In the laboratory, Fe3S (I-4, powder, tetragonal, magnetic, 300 K) shows a mean speed of sound of 2.88 km/s.
In the laboratory, PbF2 (Fm-3m) shows a mean speed of sound of 1.94 km/s.
In the laboratory, TiB1.97 (P6/mmm) shows a mean speed of sound of 8.35 km/s.
In the laboratory, ZrCoBi (F-43m, polycrystal, 295 K) shows a mean speed of sound of 2.849 km/s.
According to lab measurements, PbTe (Fm-3m, polycrystal, 295 K) has a mean speed of sound of 1.814 km/s.
According to lab measurements, FeSiO3 (Pbca) has a mean speed of sound of 4.026 km/s.
According to lab measurements, KCu4Se3 (P4/mmm, polycrystal) has a mean speed of sound of 1.828 km/s.
In the laboratory, Ga (Cmce, 4.2 K) shows a mean speed of sound of 2.965 km/s.